BaZnBO₃F's band gap is 5.56 eV.

For Cr₂B, the band gap is zero.